Bandgap
- BaSF: 2.7 eV
- Li2Ga2GeS6: 3.51 eV